With a band gap of 1.95 eV, Cu2I2Se6 is a semiconductor.

Hg3S2I2 has a 2.25 eV band gap.

HgI has a band gap of approximately 2.37 eV.

For Bi4BrI3O4, $E_g$ = 1.78 eV.